Bandgap
- BaIn₂Se₄: 2.62 eV
- Tl₂GeSe₃: 1.7 eV
- Zn0.12Mn0.88Ga2Se4: 2.65 eV
- AgAlP₂Se₆: 2.42 eV
- CsCdDySe₃: 2.57 eV
- MnGa₂Se₄: 2.5 eV
- ZnSc₂Se₄: 1.35 eV
- Lu₂EuSe₄: 1.7 eV
- Sr₂Sb₂Se₃O₂: 1.72 eV
- Cu₂ZnGeSe₄: 1.63 eV